| Crystal | E_g (eV) |
|---|---|
| Bi2InTaO7 | 2.81 |
| GeSbBiTe4 | 0.2 |
| TmV2BiO8 | 2.61 |
| Bi2O3 (α) | 2.85 |